HoMo6Se8 is a metal (Eg = 0 eV).

Ho3GaS6's bandgap is about 3.03 eV.

Going from Ho4O4Se3 to CsZnHoTe3, the bandgap rises from 1.34 eV to 2.12 eV.

HoNbO4's bandgap is approximately 4.93 eV.

BaHgSnS4 possesses a bandgap of 2.77 eV.